Bandgap
- Y6Si2.5S14: 2.4 eV
- GeS0.15Se0.85: 1.21 eV
- MgMo6S8: 0 eV
- Cu2GeS3: 1.59 eV